TaIrGe ($E_g$ = 1.64 eV) is a semiconductor.

Ce3In is a metallic conductor, and has no gap.

The accepted value for the gap of CuGa0.75In0.25Se2 is approximately 1.46 eV.

$E_g$(InP) = 1.35 eV.